The band gap in Ce3Cl(SiS4)2 amounts to about 2.77 eV. Distrontium magnesium disilicate (Sr2MgSi2O7) is characterized by a band gap of approximately 7.0 eV. Co(SiP)3 exhibits a band gap of approximately 1.46 eV. The band gap in B6Si amounts to 0.5 eV.